How wide is the band gap in LaFS0.81Se0.19? It's 2.53 eV. Lanthanum aluminate (LaAlO3) is characterized by a band gap of 5.6 eV. What is the band gap of LaMg2? It has none, as it is a metal. LaFe4As12 is metallic, so its band gap is 0 eV.